Experimental results

La0.95Sr0.05TiO3 (Pnma) was studied experimentally, and its unit cell equals b = 7.912 Å.

CaPdF6 (R-3) was studied experimentally, and its unit cell equals c = 14.59 Å.

Nd16Au3Al10 (P-62m, hexagonal La16Al13 type, Au/Al mixing) was studied experimentally, and its unit cell equals a = 8.923 Å, c = 10.924 Å.

As measured, Ni3Sn2S2 (R-3m) is found to have a unit cell of a = 5.464 Å, c = 13.196 Å, 16.25 Å³ per atom.

H3C2NOF2 (P21/c) was studied experimentally, and its unit cell equals 10.11 Å³ per atom.

As measured, KCoH3C3O6 (C2/c, 293 K) is found to have a unit cell of 11.75 Å³ per atom.

As measured, Ta2Mn3Ga (P63/mmc) is found to have a unit cell of c = 8.081 Å.

As measured, Zn7Ag3 (P63/mmc, 303.15 K) is found to have a unit cell of a = 2.825 Å, c = 4.471 Å.

As measured, KAlF4 (P4/mbm) is found to have a unit cell of a = 5.043 Å, c = 6.164 Å, 13.06 Å³ per atom.

As measured, Er2Zn17 (R-3m) is found to have a unit cell of a = 8.947 Å, c = 13.12 Å, 15.95 Å³ per atom.

As measured, H4C3N (P21/c, 20 K) is found to have a unit cell of 9.10 Å³ per atom.

VI2 (P-3m1) was studied experimentally, and its unit cell equals a = 4.06 Å.